| Compound | Band gap (eV) |
|---|---|
| HfOs2 | 0 |
| NaHfCuS3 | 1.5 |
| LaHfO2N | 3.35 |
| BaHf0.365Zr0.635S3 | 1.89 |
| HfS0.51Se1.49 | 1.35 |
| NaHfCuSe3 | 1.3 |
| BaHfN2 | 2.17 |
| PbHfO3 | 3.4 |
| HfMo2 | 0 |
| Hf3Ge2 | 0 |